Values from experiment

[lab-measured] Lu26Ru8In9 (P4/mbm, polycrystal): unit cell = c = 15.836 Å
[lab-measured] BH10C4N3 (P21/c, 203 K): unit cell = 9.30 Å³ per atom
[lab-measured] H10SN2O4 (P21/c): unit cell = 9.20 Å³ per atom
[lab-measured] BaGe0.02Ti0.98O3 (P4mm, tetragonal perovskite, 300 K): unit cell = a = 3.995 Å, c = 4.036 Å
[lab-measured] Ho4Si2S3O7 (I41/amd): unit cell = a = 11.666 Å, c = 13.593 Å, 14.45 Å³ per atom
[lab-measured] C9H20N4 (Cmc21, 200 K): unit cell = a = 9.581 Å, b = 11.325 Å, c = 9.945 Å, 8.17 Å³ per atom
[lab-measured] Yb2S3 (R-3c, powder, 293 K): unit cell = a = 6.75 Å, c = 18.201 Å
[lab-measured] C12H28NiP2Se4 (P21/c, 100 K): unit cell = 10.85 Å³ per atom
[lab-measured] RbVPO6 (Pbca): unit cell = a = 6.818 Å, b = 9.291 Å, c = 17.631 Å, 15.51 Å³ per atom
[lab-measured] C9H7NO2 (P21, 294 K): unit cell = 10.46 Å³ per atom
[lab-measured] CaV2P2O10 (Fdd2, powder, face-centered orthorhombic): unit cell = a = 11.774 Å, b = 15.777 Å, c = 7.163 Å
[lab-measured] Ca3Fe2(SiO4)3 (Ia-3d, powder, 298 K): unit cell = a = 12.048 Å